For MoC, the bandgap is zero. With a bandgap of about 2.9 eV, InSbMoO6 is a semiconductor.